Laboratory data

Experiment gives TmPO4 (I41/amd, polycrystal, 98% dense) a Young's modulus of 162 GPa.

Experiments find that Ti0.75Nb0.25C (Fm-3m) has a Young's modulus of 497 GPa.

Experiments find that SmS (Fm-3m) has a Young's modulus of 83 GPa.

Experiment gives CaAl2 (Fd-3m) a Young's modulus of 85.5 GPa.

Experiments find that C (Fd-3m) has a Young's modulus of 1140 GPa.

Experiment gives SrRuO3 (Pnma) a Young's modulus of 161 GPa.

Experiment gives Cd (P63/mmc) a Young's modulus of 61.8 GPa.

Experiment gives OsB2 (Pmmn, polycrystal) a Young's modulus of 410 GPa.

Experiments find that Ti2V3C4N (Fm-3m) has a Young's modulus of 480 GPa.

Experiment gives Al2O3 (R-3c) a Young's modulus of 404.6 GPa.

Experiments find that Dy3NbO7 (Fm-3m, ceramic, defect fluorite, 300 K) has a Young's modulus of 201.8 GPa.

Experiments find that Ni0.864W0.136 (Fm-3m) has a Young's modulus of 242 GPa.

Experiments find that UCu5 (F-43m, polycrystal) has a Young's modulus of 121 GPa.